VNi2Al is a metallic conductor, and has no energy gap. MgAl2S4 has a 4.14 eV energy gap. What is the energy gap of V5Al8? It has none, as it is a metal. LaAlO3 is characterized by an energy gap of about 5.6 eV.